How wide is the band gap in CsSmGeSe4? It's 2.2 eV. CeNiGe2 has a band gap of 0 eV. It is a metal. What is the band gap of ScPdGe? It has none, as it is a metal. For GeS0.15Se0.85, $E_g$ = 1.21 eV. What is the band gap of Ge0.825Sn0.175? It is around 0.38 eV. Sr3GeOSe4 possesses a band gap of around 3.52 eV.